CeMg3 is metallic, so its band gap is 0 eV. Another example is Mg3Sb1.1Bi0.9, with a band gap of approximately 0.24 eV. AgMg has no band gap: it is a metal. MgSrSnSe4 is characterized by a band gap of 1.8 eV.